Laboratory data

## UO2 (Fm-3m, 295 K)
Measured results
static permittivity: 21

## GeV4S8 (F-43m, lacunar spinel)
Measured results
static permittivity: 13